Band gap
- AgNb0.35Ta0.65O3: 3.0 eV
- Ba3LaNb3O12: 4.07 eV